The gap of OsBe2 is 0 eV, as it is metallic. For LaBe13, the gap is zero. It takes around 8.9 eV to lift an electron across the gap of beryllium aluminium silicate (Be3Al2Si6O18). It takes approximately 5.01 eV to lift an electron across the gap of Be0.6Zn0.4O. ZrBe13 is a metallic conductor, and has no gap. RbBe2BO3F2 possesses a gap of 8.18 eV.